It takes 1.1 eV to lift an electron across the forbidden gap of bismuth nickel oxide (BiNiO₃). Consider bismuth selenide bromide (BiSeBr), which has a forbidden gap of 1.5 eV. For KBiSe₂ (alloy), E_g = 0.84 eV. What is the forbidden gap of Cs3Bi0.8Sb1.2Br9? It is 2.45 eV. The valence and conduction bands of silver bismuthate (AgBiO₃) are separated by approximately 0.87 eV. The forbidden gap of TbV₂BiO₈ is 2.62 eV. LiMgBi's forbidden gap is about 0.4 eV. Bi₂W₂O₉'s forbidden gap is around 3.0 eV. For Sb0.4Bi0.6SeI, E_g = 1.34 eV. How wide is the forbidden gap in barium bismuth titanate (BaBi₄Ti₄O₁₅)? It's about 3.3 eV.